## SnSe (Fm-3m, film): Approximate Ca fraction x in metastable Sn1-xCaxSe films at which the observed structure changes from layered orthorhombic (lower x) to cubic rock salt (higher x)
Experimental results
value: 0.18 Ca fraction x on the cation sites